Laboratory data

- Y3Al5O12 (Ia-3d): Ce3+ absorption energy (experimental) 2.71 eV